Some typical values of the forbidden gap are 2.83 eV for Cs3Sb0.96Bi1.04Cl9, 3.4 eV for Sb₄Cl₂O₅, 1.3 eV for BaCoSO, 3.35 eV for cobaltous chloride, 0 eV for Ti₂Co, 0 eV for Ca₃Co₄Sn₁₃, 1.7 eV for bismuth cobaltite (BiCoO₃), 0 eV for CoNb₃S₆, 0 eV for CoSc and 0 eV for UCoGe.